Reported measurements

In the laboratory, K2TaCl6 (Fm-3m, powder, cubic K2PtCl6-type, 300 K) shows a unit cell of a = 9.979 Å.
According to lab measurements, Zn3BPO7 (Cm) has a unit cell of a = 9.725 Å, b = 12.72 Å, c = 4.874 Å.
According to lab measurements, Fe (Im-3m, powder, bcc, 291 K) has a unit cell of a = 2.863 Å.
According to lab measurements, H8SN2O4 (Pnma, 298 K) has a unit cell of a = 7.782 Å, b = 5.993 Å, c = 10.636 Å, 8.27 Å³ per atom.
According to lab measurements, CoH2C2O4 (P21/c, 180 K) has a unit cell of 14.94 Å³ per atom.
According to lab measurements, TmMnGe (P-62m) has a unit cell of a = 6.918 Å, c = 4.128 Å, 19.01 Å³ per atom.
According to lab measurements, Co(BO2)2 (C2/c) has a unit cell of a = 9.346 Å, b = 5.62 Å, c = 4.433 Å.
In the laboratory, Tl2CuPbN6O12 (Fm-3) shows a unit cell of a = 10.734 Å, 14.06 Å³ per atom.
In the laboratory, B2Mo (P6/mmm) shows a unit cell of a = 3.005 Å, c = 3.173 Å, 8.27 Å³ per atom.
According to lab measurements, Li2Mn3GaO8 (Fd-3m) has a unit cell of a = 8.211 Å.
In the laboratory, Pb2CO4 (P212121) shows a unit cell of a = 5.146 Å, b = 9.014 Å, c = 9.315 Å, 15.43 Å³ per atom.
In the laboratory, Bi2Pt2O7 (Fd-3m) shows a unit cell of a = 10.371 Å, 12.68 Å³ per atom.
According to lab measurements, C8H8Br2N2O3 (Cc, 173 K) has a unit cell of 11.42 Å³ per atom.
According to lab measurements, Na4ReN3 (Cc, 293 K) has a unit cell of a = 10.903 Å, b = 6.022 Å, c = 8.944 Å.
According to lab measurements, MoP (P-6m2, WC-type hexagonal, 300 K) has a unit cell of a = 3.226 Å.
According to lab measurements, RbCaF3 (Pm-3m) has a unit cell of a = 4.455 Å.
In the laboratory, NaTiS2 (R-3m) shows a unit cell of a = 3.469 Å, c = 20.58 Å, 17.87 Å³ per atom.
According to lab measurements, C14H10BrN3O3 (P1, 298 K) has a unit cell of 11.27 Å³ per atom.
In the laboratory, K2W2O7 (P21/c) shows a unit cell of 14.36 Å³ per atom.
In the laboratory, Ti3SiC2 (P63/mmc, powder, 312 MAX phase, hexagonal, 300 K) shows a unit cell of a = 3.067 Å, c = 17.672 Å.
According to lab measurements, NdRe3H6O15 (P21/c, 293 K) has a unit cell of 12.92 Å³ per atom.
According to lab measurements, CdS (F-43m) has a unit cell of a = 5.833 Å, 24.81 Å³ per atom.
In the laboratory, Pr2Ni2Cd (P4/mbm) shows a unit cell of a = 7.529 Å, c = 3.809 Å.
In the laboratory, Gd2B5 (P21/c) shows a unit cell of 12.79 Å³ per atom.
In the laboratory, Gd5Rh2In4 (Pbam, polycrystal, 295 K) shows a unit cell of a = 8.006 Å, b = 18.175 Å.
According to lab measurements, MnInNi2 (Fm-3m) has a unit cell of a = 6.068 Å, 13.96 Å³ per atom.
According to lab measurements, C4H2N4S4 (C2/c, 291 K) has a unit cell of a = 9.706 Å, b = 4.898 Å, c = 18.008 Å.
According to lab measurements, Dy3Cu4Sn4 (Immm, powder) has a unit cell of a = 4.431 Å, b = 6.911 Å, c = 14.612 Å.
In the laboratory, LiH4CN3 (P21/c, 100 K) shows a unit cell of 8.04 Å³ per atom.
In the laboratory, TlInS2 (P63/mmc) shows a unit cell of a = 3.83 Å, c = 14.88 Å, 23.63 Å³ per atom.
According to lab measurements, YbFe2Al10 (Cmcm, powder, orthorhombic YbFe2Al10-type, 300 K) has a unit cell of a = 8.965 Å, b = 10.128 Å, c = 8.984 Å.
In the laboratory, KMnPH2O5 (Pmn21) shows a unit cell of a = 5.677 Å, b = 8.336 Å, c = 4.906 Å.